When TiO2 (P42/mnm, ceramic, rutile) is measured, the unit cell is a = 4.58 Å. When Sn0.95V0.05O2 (P42/mnm, nanostructure) is measured, the unit cell is a = 4.71 Å, c = 3.19 Å. When C12H8IN3 (P-1, 123 K) is measured, the unit cell is 11.2 Å³ per atom. Researchers measured Yb9Mn4Bi9 (Pbam, 90 K) and found that its unit cell is a = 12.41 Å, b = 22.27 Å, c = 4.71 Å, 29.6 Å³ per atom.